PbFe2Te4
Forbidden gap: 0.55 eV

Fe3Sc2Si5
Forbidden gap: 0 eV

PrFe4As12
Forbidden gap: 0 eV

FeZnMo3O8
Forbidden gap: 1.2 eV

FeSe2
Forbidden gap: 0.9 eV

La3Ga5.5Nb0.5O14
Forbidden gap: 3.95 eV